Laboratory data

Experiments find that LaGeBO5 (P31) has a unit cell of a = 7.02 Å, c = 6.879 Å, 12.23 Å³ per atom.
Experiments find that HfMo (Im-3m) has a unit cell of a = 3.325 Å.
Experiments find that Si2Hg6O7 (C2/m, powder) has a unit cell of a = 11.725 Å, b = 7.698 Å, c = 5.967 Å.
Experiment gives Rb3Ti2Br9 (P63/mmc, 296 K) a unit cell of a = 7.497 Å, c = 18.668 Å.
Experiment gives Ti3SiC2 (P63/mmc) a unit cell of c = 17.675 Å.
Experiments find that CaSn0.97Ti0.03SiO5 (C2/c, 298 K) has a unit cell of a = 6.667 Å, b = 8.893 Å, c = 7.152 Å.
Experiments find that NpIO5 (Pna21, 193 K) has a unit cell of a = 13.816 Å, b = 5.895 Å, c = 5.585 Å, 16.25 Å³ per atom.
Experiment gives NdCrO3 (Pnma, powder) a unit cell of a = 5.486 Å, b = 7.694 Å, c = 5.421 Å.
Experiment gives UFe6Ga6 (Immm, powder) a unit cell of c = 8.691 Å.
Experiments find that NaB(HO)4 (P21/c) has a unit cell of a = 6.143 Å.
Experiments find that BaBe2BO3F3 (P63, 153 K) has a unit cell of a = 7.628 Å, c = 13.99 Å, 11.75 Å³ per atom.
Experiments find that SnPd2 (Pnma) has a unit cell of a = 5.65 Å, b = 4.31 Å, c = 8.12 Å.
Experiments find that Zr1.6Nb0.4Al0.5Sn0.5C (P63/mmc) has a unit cell of a = 3.295 Å, c = 14.464 Å.
Experiment gives C3N2SCl (P21/c, 293 K) a unit cell of 15.53 Å³ per atom.
Experiment gives LiAlSi4O10 (Pc) a unit cell of 13.31 Å³ per atom.
Experiment gives Cu2SiS3 (Cc) a unit cell of a = 6.332 Å, c = 6.273 Å.